Laboratory data

| compound | value [Ru fraction of Fe sites], measured |
|---|---|
| FeSi2 (Cmce): Largest fraction x of Fe replaced by Ru at which bulk Fe1-xRuxSi2 was obtained as a single-phase solid solution with the beta-FeSi2 structure, after reaction at 1100 degC and annealing at 850 degC for 168 h | 0.1 |